Y2O2S
Band gap: 4.7 eV

Ba2YTaO6
Band gap: 4.6 eV

Ba3Y4O9
Band gap: 5.59 eV

YGeAu
Band gap: 0 eV

Cu3YSe3
Band gap: 0.88 eV

Ba2YGaTe5
Band gap: 1.08 eV